Table 2. Band gap of some solids
Material	$E_g$ (eV)
Na₃CuSnSe₄	2.07
Hf₃Fe(CuS₄)₂	0.22
Cu2CdGeS0.8Se3.2	1.45
Cu₃AsS₃	1.0
Cu₂ZnSiS₄	3.04
K₃Cu₃Th₂S₇	2.49
CuHgSCl	1.52
CuCl	3.4
Cu₂BaSnSeS₃	1.8
CuTe₂Br	1.2